Table 2. Band gap of some solids
Material	$E_g$ (eV)
NbO₂F	3.2
Sr₂SnSe₃F₂	2.24
YOF	7.2
MnF₂	9.0
Cd₂NF	2.48
LaF₃	9.7
GdSF	2.53
ThNF	3.0
CsIO₂F₂	4.5
KSrCO₃F	6.36